The band gap in Ag3AuTe2 amounts to 0.58 eV. Antimony telluride is characterized by a band gap of 0.3 eV.